ZrB is a metallic conductor, and has no band gap. Pb4(BO3)2SO4 is known to have a band gap of 3.65 eV. With a band gap of approximately 1.96 eV, Ga0.997B0.003Se is a semiconductor. What is the band gap of LiB3O5? It is around 7.78 eV. BP is a semiconductor with a band gap of around 2.0 eV. B4Ru4Y is a metal, with no band gap.